Consider chromium antimony triselenide (CrSbSe3), which has a band gap of about 0.7 eV. Sb5O7I has a 3.3 eV band gap. Pb9Sb8S21 is a semiconductor whose band gap is approximately 1.5 eV. La2Sb has no band gap: it is a metal. For Cs3Sb0.96Bi1.04Cl9, Eg = 2.83 eV. The conduction band of InSbMoO6 lies 2.9 eV above its valence band.